Experimental results

AlNi (Pm-3m) by measurement -> elastic constant C12 143 GPa
GaSe (P-6m2) by measurement -> elastic constant C12 32 GPa
CoSi (P213, 300 K) by measurement -> elastic constant C12 131 GPa
AlN (P63mc, 300 K) by measurement -> elastic constant C12 148 GPa